Sr2InO3CuS exhibits a forbidden gap of about 2.29 eV.

For Ca2GdSbO6, Eg = 4.7 eV.

The conduction band of Si3(BiO3)4 lies about 4.35 eV above its valence band.

Thulium sesquioxide is characterized by a forbidden gap of around 5.4 eV.

Take the forbidden gap of Ca2InSbO6 to be 4.5 eV.

The valence and conduction bands of dibismuth trimolybdenum dodecaoxide are separated by around 2.88 eV.